The band gap of Ag3AuTe2 is around 0.58 eV. What is the band gap of ditellurium iodide? It is 0.69 eV. Take the band gap of rubidium hexachlorotellurate (Rb2TeCl6) to be 2.38 eV. Consider PbBi2Te4, which has a band gap of about 0.2 eV.